Mn3Pt is a metallic conductor, and has no band gap.

Rb2PtI6 is known to have a band gap of 1.33 eV.

The band gap of Zr5Pt3 is 0 eV, as it is metallic.

For PtNb, the band gap is zero.

PtSn4 has no band gap: it is a metal.

YPt2B2C is a metallic conductor, and has no band gap.